- Y2C2I2 (C2/m, powder, layered monoclinic C2/m, 300 K): unit cell (experimental) a = 7.217 Å, b = 3.881 Å, c = 10.435 Å
- Sr2Zn3As2O2 (I4/mmm): unit cell (experimental) a = 4.095 Å
- C4H5N3O2 (P1, 104.8 K): unit cell (experimental) a = 3.898 Å, b = 5.723 Å, c = 6.267 Å
- GaAs (P63mc, nanostructure): unit cell (experimental) a = 3.985 Å, c = 6.57 Å
- LaSb2 (Cmce): unit cell (experimental) a = 4.42 Å, c = 18.56 Å
- Rb2Ge4O9 (P-3c1): unit cell (experimental) a = 12.08 Å, c = 9.86 Å, 13.85 Å³ per atom
- Cs4Au6S5 (P31m): unit cell (experimental) a = 10.243 Å, c = 5.29 Å, 32.04 Å³ per atom
- Sb2O3 (Fd-3m, powder, alpha, cubic senarmontite, 20 K): unit cell (experimental) a = 11.108 Å
- Zn0.86Mg0.14Se (F-43m): unit cell (experimental) a = 5.701 Å
- Co2MnSn (Fm-3m, powder): unit cell (experimental) a = 6.003 Å
- AgCN (R3m, powder, 10 K): unit cell (experimental) c = 5.291 Å
- HfPd (Cmcm, polycrystal): unit cell (experimental) a = 3.33 Å, b = 10.34 Å, c = 4.29 Å
- LiGe (I41/a, 293 K): unit cell (experimental) a = 9.764 Å, c = 5.784 Å, 17.23 Å³ per atom
- RhSn (P213, cubic chiral B20 (FeSi type), 300 K): unit cell (experimental) a = 5.131 Å
- LiCo0.92Ni0.08O2 (R-3m, layered rhombohedral R-3m, hexagonal setting, 300 K): unit cell (experimental) a = 2.817 Å, c = 14.052 Å
- Sn4Se3S5 (P-3m1): unit cell (experimental) c = 6.01 Å
- SmTiGe (P4/nmm, powder): unit cell (experimental) a = 4.077 Å, c = 7.742 Å
- LiTaF6 (R-3, powder, 299 K): unit cell (experimental) a = 5.32 Å, c = 13.618 Å
- PrMnO3 (Pnma): unit cell (experimental) a = 5.813 Å, b = 7.586 Å, c = 5.449 Å, 12.01 Å³ per atom
- AsS (P21/c): unit cell (experimental) 24.98 Å³ per atom
- Si3NiP4 (I-42m): unit cell (experimental) a = 5.16 Å, c = 10.35 Å, 17.22 Å³ per atom
- WN (P-6m2): unit cell (experimental) a = 2.89 Å, c = 2.83 Å, 10.23 Å³ per atom
- TbPdSn (Pnma, polycrystal): unit cell (experimental) c = 7.916 Å
- Ti0.84Nb0.16 (Cmcm): unit cell (experimental) a = 3.103 Å, b = 4.935 Å, c = 4.663 Å